| Compound | Eg (eV) |
|---|---|
| Li0.2Zn0.8Ge1.2Ga0.8N3 | 3.16 |
| Zn0.25Mn0.75Ga2Se4 | 2.52 |